| Crystal | Eg (eV) |
|---|---|
| Gd₃Sc₂Ga₃O₁₂ | 6.4 |
| Gd₂SnSe₅ | 1.7 |
| Gd₂SO₂ | 4.6 |
| Rb₂Gd₄Cu₄S₉ | 1.94 |